By experiment, one obtains for CaZnSiH2O5 (Cc) a unit cell of 10.56 Å³ per atom.
Measurements on P2H9NO8 (P21/c) yield a unit cell of 8.93 Å³ per atom.
Measurements on C4H8N3O4P (P1, 293 K) yield a unit cell of a = 4.562 Å, b = 6.474 Å, c = 6.593 Å.
By experiment, one obtains for C6H5NCl2 (P21/c, 293 K) a unit cell of 12.62 Å³ per atom.
Measurements on ZnBi (P63mc) yield a unit cell of a = 4.576 Å, c = 7.377 Å, 33.44 Å³ per atom.
By experiment, one obtains for Gd2Mo3O12 (C2/c, 300 K) a unit cell of 13.74 Å³ per atom.
Measurements on FeTe0.99Se0.01 (P4/nmm) yield a unit cell of a = 3.827 Å, c = 6.286 Å.
Measurements on N2H11Zn2C3P2O8 (P-1, 293 K) yield a unit cell of 8.89 Å³ per atom.
Measurements on BaH15C6P3O13 (P-1, 293 K) yield a unit cell of 10.31 Å³ per atom.
By experiment, one obtains for CaMg5P3HCO16 (P-1) a unit cell of 10.72 Å³ per atom.
Measurements on Al4C3 (R-3m) yield a unit cell of a = 3.329 Å, c = 24.98 Å, 11.42 Å³ per atom.
Measurements on TlCu4S3 (P4/mmm, powder, 4 K) yield a unit cell of a = 3.864 Å.
Measurements on Be2SiO4 (R-3) yield a unit cell of a = 12.485 Å, c = 8.264 Å, 8.85 Å³ per atom.
Measurements on La3MnGaSe7 (P63, 293 K) yield a unit cell of a = 10.589 Å, c = 6.346 Å, 25.68 Å³ per atom.
Measurements on NaNdGa4S8 (Fddd) yield a unit cell of a = 12.142 Å, b = 20.122 Å, c = 20.143 Å, 21.97 Å³ per atom.
By experiment, one obtains for Fe2Mo3O8 (P63mc, powder, hexagonal polar, 275 K) a unit cell of a = 5.78 Å, c = 10.061 Å.